Measured properties

- Ag3Sb (Pmm2): unit cell (lab-measured) a = 2.99 Å, b = 4.82 Å, c = 5.225 Å, 18.83 Å³ per atom
- Sr2LiInB4O10 (P21/c): unit cell (lab-measured) 11.30 Å³ per atom
- Ba2InSbSe5 (Cmc21, 153 K): unit cell (lab-measured) a = 4.305 Å, b = 18.968 Å, c = 13.034 Å, 29.56 Å³ per atom
- Hf5Ga0.16Sn3 (P63/mcm): unit cell (lab-measured) a = 8.329 Å, c = 5.699 Å
- Co2MnAl (Fm-3m): unit cell (lab-measured) a = 5.756 Å
- SrTi0.94Ni0.06O3 (Pm-3m): unit cell (lab-measured) a = 3.902 Å
- CsLiH4SO5 (Cm): unit cell (lab-measured) a = 11.927 Å, b = 5.67 Å, c = 4.828 Å
- Ba2Pb (Pnma): unit cell (lab-measured) a = 8.651 Å, b = 5.691 Å, c = 10.618 Å